Tb has no band gap: it is a metal.

TbO2 is characterized by a band gap of 2.0 eV.

Ta2C is a metal (E_g = 0 eV).

For TaFe2, the band gap is zero.

The band gap of Hg2Ta2O7 is 1.8 eV.

E_g(RbNdTa2O7) = 4.54 eV.